Measured properties

## Sc0.98Y0.02PO4 (I41/amd, at 589 nm, along c)
Lab-measured results
refractive index: 1.86

## NaSi2(HO2)3 (Fdd2, at 589 nm, least principal value)
Lab-measured results
refractive index: 1.494

## BaFBr (P4/nmm, powder, at 589 nm, in the basal plane)
Lab-measured results
refractive index: 1.738

## SiPbO3 (P2/c, at 589 nm, middle principal value)
Lab-measured results
refractive index: 1.961

## NaP(HO)6 (P212121, at 589 nm, least principal value)
Lab-measured results
refractive index: 1.44

## BaB2O4 (R-3c, powder, at 589 nm, in the basal plane)
Lab-measured results
refractive index: 1.658

## RbClO3 (R3m, powder, at 589 nm, in the basal plane)
Lab-measured results
refractive index: 1.572

## SrCO3 (Pnma, powder, at 589 nm, middle principal value)
Lab-measured results
refractive index: 1.663

## AlN (P63mc, film, at 400 nm, wurtzite, in the basal plane, 300 K)
Lab-measured results
refractive index: 2.149

## NaSi3BO8 (P-1, at 589 nm, least principal value)
Lab-measured results
refractive index: 1.554

## CaCl2(H2O)6 (P321, at 589 nm, in the basal plane)
Lab-measured results
refractive index: 1.55

## NaBe4SbO7 (P63mc, at 589 nm, in the basal plane)
Lab-measured results
refractive index: 1.772